The bandgap of Cs3Sb0.26Bi1.74Cl9 is around 2.95 eV. BiTeBr is a semiconductor whose bandgap is approximately 0.62 eV.